Al₂Mg₃ is a metal (Eg = 0 eV).

Yttrium aluminium borate is an insulator with a bandgap of about 7.5 eV.

How wide is the bandgap in Ca₅Al₂Sb₆? It's 0.5 eV.

MoAl₂ is a metal (Eg = 0 eV).